Consider cadmium chloride (CdCl2), which has a bandgap of 6.4 eV. Take the bandgap of hafnium chloronitride to be 3.5 eV. Hg3Te2Cl2 is a semiconductor with a bandgap of 2.63 eV. For C8H6Cl2N2, the bandgap is 3.8 eV.